E_g(MnCr2O4) = 2.5 eV. The conduction band of ErMnO3 lies 1.6 eV above its valence band. What is the band gap of MnGa4? It has none, as it is a metal. Mn2P is metallic, so its band gap is 0 eV. Another example is Mn0.5Cd0.5S, with a band gap of about 2.24 eV. Zn0.9Mn0.1Ga2Se4's band gap is 2.34 eV. The accepted value for the band gap of BiMnO3 is 0.9 eV. The band gap of MnBi is 0 eV, as it is metallic. The band gap of Cu2MnSnS4 is 1.59 eV. Mn2Au is a metal, with no band gap.